When AlPO4 (P3121) is measured, the elastic constant C14 is -12.4 GPa.
When LiNbO3 (R3c, 296 K) is measured, the elastic constant C14 is 7.99 GPa.
Researchers measured CaMg(CO3)2 (R-3) and found that its elastic constant C14 is -19.5 GPa.
When Ca3TaGa1.5Al1.5Si2O14 (P321, 296 K) is measured, the elastic constant C14 is -0.7 GPa.
When As (R-3m) is measured, the elastic constant C14 is -3.71 GPa.